Zr4Pd2O
Bandgap: 0 eV

YbMnO3
Bandgap: 1.35 eV

Nb2O5
Bandgap: 3.4 eV

PbBiO2Cl
Bandgap: 2.55 eV